Values from experiment

Experiment gives C17H16O4 (P1, 273 K) a unit cell of 9.29 Å³ per atom. Experiment gives Nb4Pd0.2SiSb2 (I4/mcm, doped, tetragonal defect W5Si3-type, 160 K) a unit cell of a = 10.399 Å, c = 4.936 Å. Experiments find that EuFe2As2 (I4/mmm, powder, ThCr2Si2-type, 300 K) has a unit cell of a = 3.906 Å, c = 12.125 Å. Experiments find that SrHBr (P4/nmm) has a unit cell of a = 4.254 Å, c = 7.29 Å, 21.99 Å³ per atom. Experiments find that BaNa2V2CuO8 (C2/c) has a unit cell of 13.44 Å³ per atom. Experiments find that NdIr2 (Fd-3m) has a unit cell of a = 7.605 Å, 18.33 Å³ per atom. Experiment gives Mg2B2O5 (P-1, 296 K) a unit cell of 9.52 Å³ per atom. Experiments find that Ba3Sb2O6 (P-1) has a unit cell of 20.26 Å³ per atom. Experiment gives La(MnGe)2 (I4/mmm) a unit cell of a = 4.204 Å, c = 10.996 Å. Experiment gives GeS0.15Se0.85 (Pnma) a unit cell of b = 3.8 Å. Experiments find that Mn2.97Sn1.03 (P63/mmc) has a unit cell of a = 5.676 Å, c = 4.536 Å. Experiment gives NbSe3 (P21/m) a unit cell of 21.24 Å³ per atom. Experiments find that IrMo (Pmma, polycrystal) has a unit cell of a = 4.429 Å, b = 2.752 Å, c = 4.804 Å. Experiment gives SbCNCl4O (P63/m) a unit cell of a = 11.67 Å, c = 9.95 Å, 24.45 Å³ per atom. Experiment gives Cu3Se2Cl2O6 (P-1) a unit cell of 15.50 Å³ per atom. Experiments find that RbAu5 (P6/mmm) has a unit cell of a = 5.76 Å, c = 4.448 Å, 21.30 Å³ per atom. Experiments find that Ti2CoS4 (C2/m, powder) has a unit cell of b = 3.404 Å. Experiment gives CsNpS2O8 (P21/c, 296 K) a unit cell of 15.29 Å³ per atom. Experiment gives H10PdC3N2Cl2 (Pbcm, 296 K) a unit cell of a = 8.386 Å, b = 7.167 Å, c = 12.88 Å, 10.75 Å³ per atom. Experiments find that C12H14S (P-1, 300 K) has a unit cell of 9.68 Å³ per atom. Experiments find that Bi4Br4 (C2/m, base-centered monoclinic) has a unit cell of a = 13.065 Å, b = 4.338 Å, c = 20.062 Å. Experiments find that BaNaBi (P-62m) has a unit cell of a = 8.591 Å, c = 5.091 Å, 36.16 Å³ per atom. Experiments find that C16H12NiO12 (P-1, 298 K) has a unit cell of 9.52 Å³ per atom. Experiments find that SrH12Br2O6 (P321, 291 K) has a unit cell of a = 8.204 Å, c = 4.159 Å, 11.54 Å³ per atom. Experiment gives K2NaScF6 (Fm-3m) a unit cell of a = 8.472 Å, 15.20 Å³ per atom. Experiment gives Zr4Rh2O (Fd-3m, powder, cubic eta-carbide type, 300 K) a unit cell of a = 12.398 Å. Experiment gives C7H6AuCl3N2 (Cc, 110 K) a unit cell of 13.39 Å³ per atom. Experiments find that Fe3Sn (P63/mmc, powder) has a unit cell of a = 5.462 Å, c = 4.349 Å. Experiment gives ScCo5P3 (Pnma) a unit cell of a = 11.691 Å, b = 3.583 Å, c = 10.206 Å. Experiments find that CsCe2Ag3Te5 (Cmcm, 295 K) has a unit cell of a = 4.647 Å, b = 16.223 Å, c = 18.921 Å. Experiment gives Pb3O2Cl0.52Br1.48 (Pnma) a unit cell of a = 12.052 Å, b = 5.856 Å, c = 9.753 Å. Experiment gives HoHg2 (P6/mmm) a unit cell of a = 4.803 Å, c = 3.464 Å, 23.07 Å³ per atom.